Reported measurements

When Ge2SeS (Pnma) is measured, the ionisation energy is 5.6 eV.
When EuO (Fm-3m, rocksalt) is measured, the ionisation energy is 2.8 eV.
When SnO2 (P42/mnm, surface, rutile) is measured, the ionisation energy is 8.5 eV.